{"formula": "Si (Fd-3m): Electron g-factor (moment = g/2 Bohr magnetons for spin 1/2) of the isolated neutral interstitial (not substitutional) lithium donor in silicon under uniaxial stress, field perpendicular to the [100] tetragonal axis of its g-tensor; dilute limit", "source": "experimental", "value [dimensionless (g-factor)]": 1.9987}